C7H6NO2 (P-1, 173 K) | experimental | unit cell 9.7 Å³ per atom
AlPO4 (P3221) | experimental | unit cell a = 4.94 Å, c = 10.94 Å
ZnB12H10O24 (P21/c, 296 K) | experimental | unit cell 8.9 Å³ per atom
CuAl0.25Ga0.75O2 (R-3m) | experimental | unit cell a = 2.96 Å, c = 17.14 Å
Ce4CdIr (F-43m, powder) | experimental | unit cell a = 14.05 Å
Li6VCl8 (Fm-3m) | experimental | unit cell a = 10.29 Å, 18.2 Å³ per atom
Ho2CuTe2S2O14 (P-1, 298 K) | experimental | unit cell 13.3 Å³ per atom
CrPb2F7 (P21/c, 293 K) | experimental | unit cell 14.7 Å³ per atom
CrH15C4N3O5 (C2/c, 173 K) | experimental | unit cell 8.6 Å³ per atom
SmNi2P2 (I4/mmm) | experimental | unit cell a = 3.92 Å, c = 9.4 Å
CuH12PdC4N8 (Pnma, 100 K) | experimental | unit cell a = 14.52 Å, b = 7.24 Å, c = 10.4 Å, 10.5 Å³ per atom
Cs3Tb10C4Cl21 (C2/c) | experimental | unit cell 28.3 Å³ per atom
Pd0.917Y0.083 (Fm-3m) | experimental | unit cell a = 3.95 Å
C4H5N7O2 (P-1, 150 K) | experimental | unit cell 10.0 Å³ per atom
SnH7C3SNO (Pbca, 150 K) | experimental | unit cell a = 8.34 Å, b = 13.39 Å, c = 12.52 Å, 12.5 Å³ per atom
H8C3SN3ClO (P212121, 298 K) | experimental | unit cell a = 5.2 Å, b = 9.59 Å, c = 15.21 Å, 11.2 Å³ per atom
C11F7 (P21/c, 173 K) | experimental | unit cell 11.1 Å³ per atom
Hg4As2O7 (Pnma) | experimental | unit cell a = 9.98 Å, b = 12.2 Å, c = 7.24 Å, 17.0 Å³ per atom
Zn0.98Co0.02Ga2S4 (I-4, 298 K) | experimental | unit cell c = 10.43 Å
C8H24Cl4N2Pb (Cmc21, 293 K) | experimental | unit cell a = 27.99 Å, b = 7.99 Å, c = 7.83 Å, 11.2 Å³ per atom
ScCuO2 (R-3m, 3-layer polytype, powder) | experimental | unit cell a = 3.22 Å, c = 17.07 Å
CeBPt2 (P6222) | experimental | unit cell a = 5.49 Å, c = 7.89 Å, 17.2 Å³ per atom
SrLiTa2HO7 (Ama2, powder, 295 K) | experimental | unit cell a = 5.55 Å, b = 5.53 Å, c = 18.78 Å
Na2BiSbS4 (Fm-3m) | experimental | unit cell a = 5.76 Å
Ca3Al2(SiO4)3 (Ia-3d, powder, 294.6 K) | experimental | unit cell a = 11.85 Å
K5Li2PrF10 (Pnma, 295 K) | experimental | unit cell a = 20.65 Å, b = 7.79 Å, c = 6.93 Å, 15.5 Å³ per atom
CsPbBr3 (Pnma, powder) | experimental | unit cell b = 11.77 Å
LiFe5O8 (P4332) | experimental | unit cell a = 8.33 Å, 10.3 Å³ per atom
TiCo2Sn (Fm-3m) | experimental | unit cell a = 6.06 Å, 13.9 Å³ per atom
TmRhIn (P-62m) | experimental | unit cell a = 7.47 Å, c = 3.8 Å
Bi2Te (P-3m1, powder, 295 K) | experimental | unit cell a = 4.47 Å, c = 17.92 Å
ZrMnF6 (Fm-3m, powder, 300 K) | experimental | unit cell a = 8.18 Å